For Ag3AsS3, the band gap is 2.0 eV.

CsAgSe4's band gap is 1.63 eV.

For Ag2Nb4O11, the band gap is 3.1 eV.

For Ag1.5Cu1.5PS4, $E_g$ = 2.37 eV.

Going from Ag8GeS6 to AgBr0.75I0.25, the band gap rises from 1.39 eV to 2.45 eV.